Measured properties

compound & method & value [K] \\
\hline
NdO (Fm-3m, film, 45 nm, (001) face): Ferromagnetic Curie temperature of a 45 nm thick rocksalt NdO (001) epitaxial film, the thick end of a series in which the Curie temperature falls as the film is thinned to 3 nm & experiment & 19 \\